| Crystal | E_g (eV) |
|---|---|
| lanthanum fluoride (LaF3) | 9.7 |
| LaErS3 | 1.6 |
| La2Co2Se2O3 | 1.4 |
| lanthanum diantimonide | 0 |
| La2CrO6 | 2.39 |
| La4Ti3O12 | 3.9 |
| LaNi2AsN | 0 |
| CuLa3GeSe7 | 2.0 |
| lanthanum orthochromite (LaCrO3) | 3.21 |
| LaFe0.5Mo0.5O3 | 2.03 |